| Compound | Band gap (eV) |
|---|---|
| Cs₂NaInCl₆ | 4.9 |
| BaBiClO₂ | 3.71 |
| CsPb₂Cl₅ | 4.27 |
| CoCl₂ | 3.35 |